Table 7. Band gap of some solids
Material	E_g (eV)
BiI3	1.7
CsGeI3	1.6
CsSnI2Br	1.4
(TaSe4)2I	0.26
C8H22N2OBi2I8	1.91
Cs2Au2I6	1.31